CeAl₄Ni
Band gap: 0 eV

ZrNi₂Al
Band gap: 0 eV